Sr2PbO4 and BiOIO3 have band gaps of 1.75 and 3.2 eV, respectively.

LiH3(SeO3)2's band gap is 4.9 eV.

LaVO3 is a semiconductor. Its band gap is approximately 1.1 eV.

Be3Al2Si6O18 has a 8.9 eV band gap.

It takes 5.68 eV to lift an electron across the band gap of MgGeO3.

CsVO3 is a wide-gap material whose band gap is approximately 3.1 eV.

The accepted value for the band gap of LaScO3 is approximately 6.0 eV.

The band gap of CsSc(SeO3)2 is around 5.2 eV.

The band gap of Ti4Co2O is 0 eV, as it is metallic.